Gap
- VS₄: 1.0 eV
- V₆C₅: 0 eV
- TaV₂: 0 eV
- GaV: 0 eV
- TlV₆S₈: 0 eV
- VTa₃S₆: 0 eV
- V₃O₅: 0.62 eV
- V₂O₃: 0.6 eV
- V₃Re: 0 eV
- MnV₂O₆: 1.31 eV